Measured properties

When ZnCN2 (I-42d, indirect gap) is measured, the band gap is 4.32 eV. When Ar (Fm-3m) is measured, the band gap is 14.15 eV. Researchers measured Y0.80Dy0.05K0.15VO4 (I41/amd, optical absorption / diffuse reflectance) and found that its band gap is 3.62 eV. When Ba2ZnCu2(SeO)2 (I4/mmm, powder, diffuse reflectance) is measured, the band gap is 2.22 eV. Researchers measured TiS3 (P21/m, photocurrent spectroscopy, 77 K) and found that its band gap is 0.9 eV. Researchers measured Zn0.99In0.01S (F-43m, film, optical absorption) and found that its band gap is 3.55 eV. When Sr0.97La0.03TiO3 (Pm-3m, diffuse reflectance) is measured, the band gap is 3.12 eV. When Cd2P3I (C2/c, powder) is measured, the band gap is 1.74 eV. When WSe2 (P21/m, monolayer, 1T' single layer, ARPES, 10 K) is measured, the band gap is 0.13 eV. Researchers measured Li2SnTeO6 (Pnn2) and found that its band gap is 4.0 eV. When GaCuSe2 (I-42d, film, Photoreflectance, 77 K) is measured, the band gap is 1.7 eV. Researchers measured AgAlTe2 (I-42d) and found that its band gap is 2.3 eV. Researchers measured Sb2Te3 (R-3m, rhombohedral tetradymite-type, tunnelling spectroscopy, 300 K) and found that its band gap is 0.24 eV. Researchers measured SrCu2SiS4 (P3121, powder, diffuse reflectance, 295 K) and found that its band gap is 3.04 eV. When Cs3Sb0.26Bi1.74Cl9 (P321, diffuse reflectance) is measured, the band gap is 2.95 eV. Researchers measured NiO (R-3m, optical reflectivity, 4 K) and found that its band gap is 3.5 eV. When Si2Al4O4N4 (P63/m, ceramic, beta-sialon) is measured, the band gap is 5.0 eV. When KSnSb (P63mc, powder, diffuse reflectance) is measured, the band gap is 0.54 eV. Researchers measured Cd0.9482Zn0.0518Te (F-43m, photoacoustic absorption edge, 300 K) and found that its band gap is 1.54 eV. Researchers measured Mg2.95Na0.01Sb2 (P-3m1, FTIR optical absorption edge, 295 K) and found that its band gap is 0.48 eV. When InBiSe3 (R-3m, optical) is measured, the band gap is 0.85 eV. When PbTe (Fm-3m) is measured, the band gap is 0.26 eV. Researchers measured GdMnO3 (Pnma, UV-visible absorption) and found that its band gap is 1.2 eV. When CaTiO3 (Pnma, powder, UV-vis, 295 K) is measured, the band gap is 3.51 eV.